| Crystal | $E_g$ (eV) |
|---|---|
| Sn3N4 | 1.55 |
| Li0.1Zn0.9Ge1.1Ga0.9N3 | 3.1 |
| Ba2Si5N8 | 4.43 |
| Mg3N2 | 2.8 |
| Cu3N | 1.75 |
| LaPtBN | 0 |
| C24H56BiI9N4 | 1.58 |
| Rb2HC3N3O3 | 4.96 |
| Ni(CN)2 | 2.0 |
| Ti2InN | 0 |